The conduction band of gallium phosphide (GaP) lies 2.26 eV above its valence band.

With a band gap of around 2.12 eV, P2Pd3S8 is a semiconductor.

RbPbPSe4 exhibits a band gap of 2.07 eV.

Scandium monophosphide is a semiconductor with a band gap of about 1.1 eV.